Researchers measured BeNi (Pm-3m) and found that its melting point is 1880 K.

When PdTe2 (P-3m1) is measured, the melting point is 1020 K.